Gap
- CsInSn₂S₆: 2.47 eV
- CsSnBr₂Cl: 2.1 eV
- Cs3Bi1.34Sb0.66Br9: 2.49 eV
- CsLiMoO₄: 4.2 eV
- Cs2NaLa0.995Ce0.005Br6: 5.95 eV
- CsZnGdTe₃: 2.12 eV
- Cs₂UCl₆: 3.17 eV
- CsCdYSe₃: 2.54 eV
- Cs₂TeI₆: 1.5 eV
- CsCe₂CuSe₄: 1.55 eV